Eu3In2P4 exhibits a band gap of around 0.5 eV. Cs4GeP4Se12 has a band gap of 2.0 eV. The band gap in potassium pentadecaphosphide (KP15) amounts to about 1.8 eV. BaNb2P2O11 is a wide-gap material whose band gap is 3.55 eV.